The band gap of Cu2ZnSnS0.92Se3.08 (1.19 eV) is narrower than that of Na₃PS₄ (4.05 eV).

Na₆ZnS₄ is a wide-gap material. Its band gap is 3.47 eV.

ZnHg₃S₂Cl₄ is characterized by a band gap of about 2.65 eV.

Consider ZrS₂, which has a band gap of approximately 1.68 eV.

It takes 1.44 eV to lift an electron across the band gap of Tl₂SnS₃.

Eg(Ba₂SnS₅) = 2.38 eV.

PbGeS₃ is known to have a band gap of approximately 2.57 eV.

Pb₁₄As₆S₂₃ is characterized by a band gap of around 1.38 eV.

PuS's band gap is around 0.24 eV.